[measured] Mo (Im-3m, 2028 K): Maximum solubility of Pd in bcc Mo, at the peritectic temperature of 2028 K, as estimated from an experimental phase-diagram study: value = 6.5 at.% Pd